Cu0.8Ag0.2In5S8 possesses a forbidden gap of around 1.34 eV.

Cs2TiAg2S4 is a semiconductor. Its forbidden gap is approximately 2.44 eV.

The forbidden gap of ZrS2 (1.68 eV) is narrower than that of CuGaSSe (2.08 eV).